With a band gap of about 1.31 eV, Cs₂Au₂I₆ is a semiconductor. NaAu(IO₃)₄ is a semiconductor whose band gap is about 2.6 eV. UAu₂In is a metal, with no band gap. CuAuSe₄'s band gap is around 0.52 eV. The band gap of K₂Au₂SnS₄ is 2.78 eV. The band gap of Zr₃Au is 0 eV, as it is metallic. With a band gap of approximately 1.11 eV, Rb₂Au₂I₆ is a semiconductor. ScAlAu₂ has a band gap of 0 eV. It is a metal. The band gap of Au₂Pb is 0 eV, as it is metallic. How wide is the band gap in GaAs0.25Sb0.75? It's 0.68 eV.